How wide is the band gap in KBiS₂ (alloy)? It's 1.23 eV.

The band gap of KHfCuS₃ is approximately 1.7 eV.

Potassium dithioferrate is characterized by a band gap of around 0.35 eV.

K₂Ag₂SnSe₄ is known to have a band gap of 1.8 eV.

It takes 3.79 eV to lift an electron across the band gap of K0.8Ti1.73Li0.27O4.

Potassium vanadium antimonide (KV₃Sb₅) is a metal, with no band gap.

The band gap in potassium iodide amounts to 6.2 eV.

How wide is the band gap in K₂BaSnS₄? It's 3.09 eV.

Potassium triniobate (KNb₃O₈) exhibits a band gap of 3.7 eV.

$E_g$(dipotassium hexaiodoplatinate) = 1.36 eV.